- HgI (I4/mmm, 295 K): Relative frequency shift (1/ν)dν/dP of the Eg zigzag bending mode at 73 cm-1 of Hg2I2 per kbar of hydrostatic pressure, in the tetragonal phase below 9 kbar at room temperature (positive: stiffens on compression): value (experimental) 10 1e-3 1/kbar
- HgI (I4/mmm, 295 K): Relative pressure coefficient (1/ν)(dν/dP) of the zigzag bending Eg Raman mode of Hg2I2 (73 cm-1 at ambient pressure), under hydrostatic pressure in the tetragonal phase below 9 kbar, at room temperature; positive means the mode stiffens on compression: value (experimental) 10 1e-3 1/kbar